AsOsZr has a gap of 0 eV. It is a metal. IrAs₂ is characterized by a gap of about 1.0 eV. CaCsFe₄As₄ has a gap of 0 eV. It is a metal. EuCuAs is a metal, with no gap. The gap in SiAs amounts to around 1.45 eV. MoAs₂ is metallic, so its gap is 0 eV.